Reported measurements

[experimental] Cs2TiAg2S4 (P42/mcm, 153 K): unit cell = a = 6.024 Å, c = 13.566 Å
[experimental] MnCuP0.5As0.5 (Pnma): unit cell = a = 6.466 Å, b = 3.797 Å, c = 7.194 Å
[experimental] C16H12CoN8 (P-1, 293 K): unit cell = 11.13 Å³ per atom
[experimental] ThCr2B6 (Immm): unit cell = a = 3.158 Å, b = 6.591 Å, c = 8.364 Å, 9.67 Å³ per atom